formula	unit cell (measured)
C14H26NiO6 (P-1)	a = 8.92 Å, b = 5.28 Å, c = 9.52 Å
LaInO3 (Pnma, orthorhombic perovskite, a, setting)	a = 5.72 Å
FeSe0.55S0.45 (P4/nmm)	c = 5.34 Å
MnZn (Pm-3m)	a = 3.07 Å, 14.5 Å³ per atom
CaLiPb (P-6m2, 293 K)	a = 4.93 Å, c = 10.99 Å
Cu3TeS3Cl (R3m, 293 K)	a = 7.36 Å, c = 10.4 Å, 20.3 Å³ per atom
TlCu3S2 (C2/m)	a = 14.63 Å, b = 3.86 Å, c = 8.3 Å
KBC9N3F5 (P21/c, 123 K)	14.6 Å³ per atom